| compound | unit cell, measured |
|---|---|
| Rb2Sn(AsS3)2 (P-3, 293 K) | c = 7.454 Å |
| PuO2 (Fm-3m, ceramic, fluorite) | a = 5.396 Å |
| CaZnSiH2O5 (Cc) | 10.78 Å³ per atom |
| Cs3Sb2I9 (P-3m1, powder, layered polymorph, 300 K) | a = 8.407 Å, c = 10.399 Å |
| C5H7N11O6 (P-1, 150 K) | a = 6.843 Å, b = 7.191 Å, c = 12.012 Å |
| LaCrGe3 (P63/mmc, polycrystal, 295 K) | a = 6.198 Å, c = 5.765 Å |
| CaC6 (R-3m) | a = 4.33 Å, c = 13.57 Å |
| Na2H3C3N3O4 (P-1) | a = 3.517 Å, b = 7.83 Å, c = 11.397 Å |